The conduction band of K2SiF6 lies approximately 9.6 eV above its valence band. Ba3SiSe5 has a 2.58 eV band gap. Be2SiO4 is an insulator. Its band gap is around 8.5 eV. The band gap in OsSi2 amounts to approximately 1.4 eV. The band gap of KYbSiS4 is 2.34 eV. The band gap of CeRu2Si2 is 0 eV, as it is metallic.